Values from experiment

Cu2MnHf3S8 (Fd-3m, ceramic, 95% dense, thiospinel, 298 K) by measurement -> longitudinal speed of sound 4.094 km/s
HfCoSb (F-43m) by measurement -> longitudinal speed of sound 4.743 km/s
Ti2AlC (P63/mmc, by ultrasonic pulse echo, on a polycrystal) by measurement -> longitudinal speed of sound 8.53 km/s
Cr2Se3 (R-3, polycrystal) by measurement -> longitudinal speed of sound 4.098 km/s
K8Zn15.5Cu2.5Sb28 (Pm-3n, ceramic, 94.2% dense, type-I clathrate, cubic) by measurement -> longitudinal speed of sound 3.418 km/s
VPd3 (I4/mmm, by ultrasonic measurement, on a polycrystal) by measurement -> longitudinal speed of sound 5.14 km/s
NiZr2 (I4/mcm, tetragonal CuAl2-type, 300 K) by measurement -> longitudinal speed of sound 4.3 km/s
TmAgTe2 (P-421m, polycrystal) by measurement -> longitudinal speed of sound 2.81 km/s